How wide is the band gap in ScP? It's 1.1 eV.

The band gap of ScPdSi is 0 eV, as it is metallic.

ScRuSi has a band gap of 0 eV. It is a metal.

Y3Sc2Al3O12 has a band gap of approximately 6.0 eV.

What is the band gap of Sr2ScO3F? It is approximately 5.38 eV.

The band gap of CdSc2S4 is around 2.3 eV.

ScVO4 has a wider band gap (3.49 eV) than BaScCuS3 (2.06 eV).

For NaScTe2, $E_g$ = 1.2 eV.

ScAlAu2 is a metallic conductor, and has no band gap.